CuBS2 has a 3.61 eV band gap. ScB2 is a metallic conductor, and has no band gap. ErNi2B2C has a band gap of 0 eV. It is a metal. What is the band gap of YNi4B? It has none, as it is a metal. Bi4B2O9 exhibits a band gap of around 3.02 eV. KSr4B3O9's band gap is 3.91 eV.